[measured] Ti2CS (P63/mmc, powder): Pressure derivative of the bulk modulus, dB/dP (positive: stiffens under compression), from a Birch-Murnaghan fit of cell volume against pressure up to 47 GPa at room temperature, with B0 = 191 GPa; uncertainty 0.3: value = 4 1
[measured] Cd(GaS2)2 (I-4, powder): Fractional y coordinate of the sulfur atom at 17 GPa, down from 0.260 at ambient pressure (reaching the ideal 1/4): value = 0.25 1
[measured] Al2O3 (R-3c, 4.2 K): Ground-state g factor along the c axis of dilute V3+ (spin 1) on the Al site of corundum: value = 1.92 1
[measured] ZnSe (F-43m, 295 K): Hydrostatic pressure derivative dc44/dP of the elastic constant c44 of zinc-blende ZnSe at 295 K, measured up to 0.6 GPa; positive means stiffening: value = 0.43 1
[measured] FeSe (Cmme, powder, 16 K): Axial ratio 2c/(a+b) of the orthorhombic cell at 7.5 GPa and 16 K (about 1.03 near ambient pressure): value = 0.986 1
[measured] PdTe2 (P-3m1, powder): Pressure derivative B0' of the bulk modulus (positive means stiffening on compression), from a Birch-Murnaghan fit to the unit-cell volume below 8 GPa at room temperature (helium medium, B0 = 59 GPa): value = 7 1
[measured] Fe3S (I-4, powder, tetragonal, 300 K): K' at zero pressure, third-order Birch-Murnaghan fit to own and earlier 300 K data, V0 fixed at 377.0 A3: value = 5.1 1
[measured] NiH (Fm-3m, powder, gamma2, fcc metal lattice with octahedral H (rocksalt), 300 K): B0' freely refined, third-order Birch-Murnaghan: value = 3.8 1
[measured] Ga2S3 (Cc, powder, 295 K): Pressure derivative of the bulk modulus, dB/dP at zero pressure, from a third-order Birch-Murnaghan fit of volume against hydrostatic pressure (uncertainty 1; B0 = 47 GPa; positive means it stiffens on compression): value = 5 1
[measured] Re (P63/mmc): Mode Grüneisen parameter, -dln(frequency)/dln(volume), of the E2g Raman phonon of Re (119 cm-1) in the zero-pressure limit, under quasi-hydrostatic pressure rather than uniaxial stress; positive means that the mode stiffens on compression: value = 2.16 1
[measured] Li2O (Fm-3m, powder): Pressure derivative of the bulk modulus, dB/dP at zero pressure, of antifluorite Li2O (positive means stiffening on compression), from an equation-of-state fit, with B0 = 75 GPa, to measured volumes under pressure: value = 5.2 1
[measured] YGa2 (P6/mmm, powder): Axial ratio c/a at a pressure of 17.5 GPa, the upper limit of the low-c/a AlB2-type phase that forms above about 6 GPa (0.977 at zero pressure): value = 0.815 1
[measured] Cd(GaS2)2 (I-4, powder, 295 K): Pressure derivative dB/dP of the bulk modulus of the defect-chalcopyrite phase, from a Birch-Murnaghan fit with B0 = 64 GPa; positive means stiffening on compression (uncertainty 0.3; silicone oil medium, which later work thinks made B0 too high): value = 4.1 1
[measured] NaBSi3O8 (P-1, triclinic feldspar, B ordered in T1o, 300 K): K0' from free third-order Birch-Murnaghan fit (K0 = 71 GPa): value = 3.3 1
[measured] Cr2O3 (R-3c, powder, 300 K): Mode Grüneisen parameter -dln(frequency)/dln(V) of the Raman line of Cr2O3 at 397 cm-1, from its measured pressure shift and a literature bulk modulus; positive means it stiffens under compression. Earlier work assigned the line to a magnon, but the authors do not rule out a phonon: value = 1.06 1
[measured] PbGa2S4 (Fddd, powder): B0', third-order Birch-Murnaghan: value = 4.4 1
[measured] Cd3As2 (I41/acd, powder, tetragonal phase I, 300 K): K0' from Murnaghan fit: value = 2.3 1
[measured] La2O3 (P-3m1): Pressure derivative of the bulk modulus, B0' = dB/dP, of A-type La2O3 from its measured equation of state, with B0 = 113 GPa and V0 = 82.2 Å3 per formula unit; positive means stiffening under compression: value = 6 1
[measured] LaB6 (Pm-3m, 300 K): Boron fractional coordinate z, for B at (z, 1/2, 1/2) and La at the origin, under 39.1 GPa of pressure (uncertainty 0.0046); unchanged within error from 0.2007(26) at ambient pressure: value = 0.2007 1
[measured] Sn (I41/amd, polycrystal, 295 K): ratio of a polycrystal's electrical resistance at a nearly hydrostatic pressure of 10,000 kgf/cm2 (0.98 GPa) to that at 1 atm, at room temperature, not corrected for the change of the sample's dimensions: value = 0.91 1
[measured] CaSe (Fm-3m): Pressure derivative of the bulk modulus, dB/dP at zero pressure, of rock-salt CaSe, from the measured equation of state with B0 = 51 GPa (positive means it stiffens under compression): value = 4.2 1
[measured] CeRhIn5 (P4/mmm, powder, tetragonal HoCoGa5 type, 295 K): B0', Murnaghan fit: value = 5.6 1
[measured] Ca2Mn3O8 (C2/m, powder, monoclinic layered, 290 K): B0', Birch-Murnaghan fit: value = 4.5 1
[measured] Si (Fd-3m): Relative volume change dV/V0 per P atom in Si (V0 is the volume of one Si atom; negative means the lattice contracts), from the linear change of lattice parameter with P concentration near 1e19 cm-3 and above: value = -0.2 1